Band gap
- SbSn: 0 eV
- Bi₁₂SnO₂₀: 2.86 eV